Measured properties

| formula | value [1e-5 1/kbar], experimental |
|---|---|
| Si2N2O (Cmc21, powder): Linear compressibility along c (the 4.82 A polar axis of Cmc21), -(1/c) dc/dP, averaged over hydrostatic pressures from 0 to 23 kbar; positive means the axis shortens (uncertainty 2 in the same unit) | 25 |
| Si2N2O (Cmc21): Average linear compressibility along a, -(1/a) da/dP, between ambient pressure and 23 kbar (positive means that the axis shortens under pressure); uncertainty 2 in the same unit | 21 |